The valence and conduction bands of bismuth thiochloride (BiSCl) are separated by 1.89 eV. Hg3AsS4Cl's forbidden gap is around 2.41 eV. What is the forbidden gap of Tl6SI4? It is 2.04 eV. The conduction band of RbZnAgS2 lies 2.05 eV above its valence band.